BaPd(IO3)4 is a semiconductor whose forbidden gap is around 1.97 eV.

For Sb0.4Bi0.6SeI, E_g = 1.34 eV.

For cesium iodide (CsI), the forbidden gap is 6.2 eV.

What is the forbidden gap of Cs2TiI2Br4? It is about 1.38 eV.